Table 4. Band-gap energy of some solids
Material	$E_g$ (eV)
Lu0.5Tb0.5VO4	3.0
Zn3V2TeO10	2.96
VB	0
Li3VO4	3.87
Sr3V2O8	3.75
VC0.5	0